CaNi3
Band gap: 0 eV

Ca3WO6
Band gap: 3.6 eV